FeGa2.724Al0.276
Band gap: 0.42 eV

CuAlS2
Band gap: 3.5 eV